Energy gap
- Ag3AsS3: 2.0 eV
- Zn3As2: 0.93 eV
- As4S4: 2.5 eV
- Hg3AsS4Br: 2.43 eV